In2Te3 (Eg = 1.0 eV) is a semiconductor.

Zn2Te3O8 is a wide-gap material. Its band gap is 3.75 eV.

Another example is Rb2TeCl6, with a band gap of around 2.38 eV.

The accepted value for the band gap of EuTe is 2.0 eV.